Some typical values of the band gap are 3.51 eV for Sr3Ti2O5F4, 0.24 eV for TiSiRu2, 2.14 eV for TlSn2I5, 2.38 eV for TlInGe2Se6, 1.7 eV for Tl2GeSe3, 0 eV for In0.75Tl0.25, 2.1 eV for Tl2SiSe3, 1.3 eV for Tl2SnSe3, 1.3 eV for Tl3AsSe3 and 1.21 eV for TlInSe2.